| Material | $E_g$ (eV) |
|---|---|
| Ba₂YInTe₅ | 1.36 |
| In0.8Ga1.2HgSe4 | 1.89 |